The energy gap is 2.08 eV for AgAsS2, 0.8 eV for germanium arsenide (GeAs), 1.06 eV for germanium diarsenide (GeAs2), 0 eV for BaNi2As2, 0.8 eV for ruthenium diarsenide (RuAs2) and 0.58 eV for Ga0.877In0.123As0.112Sb0.888.